Laboratory data

compound, source, value [%]
"GaP (F-43m, film): In-plane tensile strain of the GaP layers (positive is stretched relative to bulk GaP) in a GaAs/GaP (001) superlattice with 18.4 A of GaAs and 14.0 A of GaP per period, whose GaAs layers are compressed by 1.4%", measured, 2.3
"RuO2 (P42/mnm): Relative change of the specific-heat Debye temperature of RuO2 on doping with 4.5% Nb, against undoped RuO2; positive means an increase", measured, 7.4
"MnAlGe (P4/nmm): Relative change in lattice constant a of MnAlGe when Fe replaces 20% of the Mn (not the Al), giving (Mn0.8Fe0.2)AlGe; positive means a expands", measured, 0.4
"W (Im-3m, surface, (110) face, bcc): clean W(110), change of first interlayer spacing d12", measured, -3.1
"FeSe (P63/mmc, powder): Volume decrease when tetragonal PbO-type (P4/nmm) FeSe transforms to hexagonal NiAs-type (P63/mmc) FeSe between 8.5 and 12 GPa at room temperature; approximate, positive means the hexagonal phase is smaller", measured, 16
"FeSe (Cmme, powder, 16 K): Overall shortening of the Fe-Se bond on compression to 9.0 GPa at 16 K, nearly all of it below 4 GPa (positive means shorter)", measured, 2.3
"GeTe (R3m, 625 K): Softening of the mainly shear elastic constants of rhombohedral (R3m) GeTe relative to the cubic rocksalt phase extrapolated from high temperature, at the transition point near 625 K (approximate; positive means the rhombohedral phase is softer)", measured, 45
"GaN (P63mc, film): Lower limit on the share of implanted Ca atoms (1e15 per cm2) that lie on or near Ga sites in GaN; the share is the same before and after annealing at 1100 degC", measured, 80
ZrTe3 (P21/m): Approximate contraction of the lattice constant c (the stacking axis) when all the Zr in ZrTe3 is replaced by Hf (isostructural HfTe3 against ZrTe3); positive means shorter, measured, 0.47
"GeTe (R3m, powder): Approximate total relative increase of the unit-cell volume on warming from 25 K to 300 K in unsubstituted rhombohedral GeTe (x = 0, the reference of a GeTe1-xSex series)", measured, 0.8
"NaBH4 (P42/nmc, powder, 192.2 K): Volume increase of deuterated sodium borohydride (Na11BD4) on heating from the ordered tetragonal phase to the orientationally disordered cubic phase at 192.2 K (positive means the cubic phase is larger)", measured, 0.43
"Sb (R-3m, 300 K): Relative change of the A1g Raman frequency (149.8 cm-1) from ambient pressure to a hydrostatic pressure of 7.5 GPa; negative means softening", measured, -18